Experiment gives TiN (Fm-3m, at room temperature, by spectroscopic ellipsometry, on a polycrystalline film) a plasma energy of 7.75 eV.
Experiment gives YH2 (Fm-3m, film) a plasma energy of 4.45 eV.
Experiments find that ZrB12 (Fm-3m, 25 K) has a plasma energy of 5.5 eV.
Experiments find that LaAlSi (I41md, 295 K) has a plasma energy of 1.49 eV.
Experiments find that Li (Im-3m, by fitting optical data) has a plasma energy of 6.4 eV.
Experiment gives W (Im-3m) a plasma energy of 7 eV.
Experiments find that UPt3 (P63/mmc, roughly, without the carriers' low-frequency mass enhancement, at 1.2 K, from the optical conductivity's sum rule, on a polycrystal) has a plasma energy of 2.6 eV.
Experiments find that TiN (Fm-3m, film) has a plasma energy of 7.44 eV.
Experiments find that PbAu2 (Fd-3m) has a plasma energy of 3.9 eV.
Experiments find that LuNi2B2C (I4/mmm) has a plasma energy of 4 eV.
Experiment gives PdCoO2 (R-3m, in the basal plane) a plasma energy of 4.09 eV.
Experiments find that Te2Pd (P-3m1, roughly, in the basal plane, at a low temperature, from the optical conductivity's spectral weight, on a single crystal) has a plasma energy of 4.5 eV.
Experiment gives ZrSiS (P4/nmm, along c, by polarised reflectivity) a plasma energy of 1.08 eV.
Experiment gives Nb3Ge (Pm-3n, by far-infrared transmission, on a film) a plasma energy of 4 eV.
Experiment gives FeSn (P6/mmm, in the basal plane, by optical reflectivity, on a single crystal) a plasma energy of 1.62 eV.
Experiments find that MgCNi3 (Pm-3m, polycrystal, 300 K) has a plasma energy of 2.11 eV.